Take the band gap of Sn₂SbS₂I₃ to be 1.5 eV.

Silver metaperiodate (AgIO₄)'s band gap is 1.69 eV.

Another example is Nb₃Se₁₂I, with a band gap of 0.2 eV.

AuTeI possesses a band gap of approximately 0.9 eV.

With a band gap of approximately 1.3 eV, cesium hexaiodoplatinate (Cs₂PtI₆) is a semiconductor.

Cs₃Bi₂I₆Br₃ possesses a band gap of 2.05 eV.

For thallium iodide (TlI), $E_g$ = 2.8 eV.

TlSn₂I₅ is characterized by a band gap of 2.14 eV.

What is the band gap of La₂C₂I₂? It has none, as it is a metal.

Ditellurium iodide (Te₂I) is a semiconductor with a band gap of around 0.69 eV.